Energy gap
- CePt₄Ge₁₂: 0 eV
- Ce₂Rh₃Si₅: 0 eV
- Ce₂PdIn₈: 0 eV
- CeNi₂B₂C: 0 eV
- Hg₃Te₂UCl₆: 2.6 eV
- Cs₂AgTlCl₆: 1.96 eV